As0.19P0.81
Band gap: 0.2 eV

PbSe0.5Te0.5
Band gap: 0.3 eV

CsPbBr0.3Cl2.7
Band gap: 2.86 eV

PbVO3Cl
Band gap: 2.25 eV

Pb0.1Cd0.9I2
Band gap: 2.96 eV

Cu2PbGeS4
Band gap: 1.55 eV